Measured properties

## LiMnInF6 (P321)
Experimental results
unit cell: a = 8.847 Å, c = 4.78 Å